The gap is 3.39 eV for Ga0.999Eu0.001N, 2.54 eV for Li2EuGeS4, 1.23 eV for Eu(CdP)2, 0.68 eV for EuMn2P2, 0.12 eV for EuCu3Fe4O12 and 2.91 eV for CsEuCl3.